Table 1. Forbidden gap of some solids
Material	$E_g$ (eV)
MnCN2	3.4
Mo8P5	0
TlMo6S8	0
Bi2MoO6	2.7
InMo3Se3	0
MoC0.5	0
MoB2	0
Zn2Mo3O8	1.9
SnMo6Se8	0
Mo4P3	0